Ba1.764H2.529I
Bandgap: 3.1 eV

BT4
Bandgap: 3.7 eV

BaCu3GaS4
Bandgap: 2.2 eV

BaZr0.999Bi0.001O3
Bandgap: 4.9 eV

Ba2Cd(BO2)6
Bandgap: 4.59 eV

Ba2Hf0.96Zr1.04S6
Bandgap: 1.92 eV